Pentatitanium trisilicide (Ti₅Si₃) is a metal, with no forbidden gap.

Titanium is a metallic conductor, and has no forbidden gap.

Bismuth pyrotitanate is characterized by a forbidden gap of 3.0 eV.

The forbidden gap in barium titanium sulfide amounts to approximately 0.3 eV.